| Compound | Band-gap energy (eV) |
|---|---|
| GeLaPt | 0 |
| Ge0.825Sn0.175 | 0.38 |
| Na₄MgGe₂Se₆ | 2.53 |
| BaGe₇P₁₂ | 1.6 |
| RhGe₄ | 0 |
| Cs₂ZnGe₃Se₈ | 2.31 |